## Mg2.5Ni11.5P7 (P-6)
Measured results
unit cell: a = 9.08 Å